PdRhO2
Band gap: 0 eV

Ce2Ge5Rh3
Band gap: 0 eV